Laboratory data

Experiments find that Zr8CoNi3 (I4/mcm, 303 K) has a unit cell of a = 6.469 Å, c = 5.288 Å.